For PuGa3, the band gap is zero.

The band gap of PuRu2 is 0 eV, as it is metallic.

The band gap of PuBe13 is 0 eV, as it is metallic.

PuRh3 is a metal ($E_g$ = 0 eV).

For UPt2Sn, the band gap is zero.

Pt5Th is a metal ($E_g$ = 0 eV).

Pt3Te4 is metallic, so its band gap is 0 eV.

CaPtSi3 is a metallic conductor, and has no band gap.

Y3Pt4Ge13 is metallic, so its band gap is 0 eV.

SrPt2Bi2 has no band gap: it is a metal.